C (P63/mmc, monolayer, monolayer graphene) | lab-measured | in-plane stiffness 350 N/m